{"formula": "SnTe (Fm-3m, 6-layer polytype, film, 20 nm): Ferroelectric ordering temperature of a SnTe film about 20 nm thick, against about 100 K in the bulk crystal and 270 K in a film one unit cell thick", "source": "measured", "value [K]": 130}
{"formula": "LaCrO3 (Pnma, powder): Néel temperature (canted G-type antiferromagnetic order of Cr) of nitrogen-free LaCrO3, the x = 0 member of the series LaCrO3-xNx", "source": "measured", "value [K]": 293}